Cu2OSeO3 is a semiconductor. Its bandgap is 2.5 eV. The accepted value for the bandgap of BaTeO3 (P21/m) is around 3.7 eV. For strontium orthoplumbate (Sr2PbO4), the bandgap is around 1.75 eV. ThSO is characterized by a bandgap of 2.22 eV. The bandgap of Li2La2Ti3O10 is approximately 3.64 eV. The bandgap in gadolinium oxide (Gd2O3) amounts to around 5.3 eV.